Laboratory data

composition, source, quadrupole splitting [mm/s]
"FePO4 (Pnma, for Fe)", experimental, 1.52
"SrFeO2 (P4/mmm, at 473 K, by Mössbauer spectroscopy, on a powder, for Fe)", experimental, 1.06
"BaFe2Se3 (Pnma, at room temperature, by Mössbauer spectroscopy, on a powder, for Fe)", experimental, 0.958
"Fe3PO4O3 (R3m, at 300 K, by ⁵⁷Fe Mössbauer spectroscopy, on a powder, for Fe)", experimental, 1.1
"Ba2ScO3FeAs (P4/nmm, at 4.2 K, by Mössbauer spectroscopy, on a polycrystal, for Fe)", experimental, 0.2
"Na3AuO2 (P42/mnm, at 4.2 K, by Mössbauer spectroscopy, for Au)", experimental, 6.7
"SnSO4 (Pnma, at 78 K, by Mössbauer spectroscopy, on a powder, for Sn)", experimental, 0.992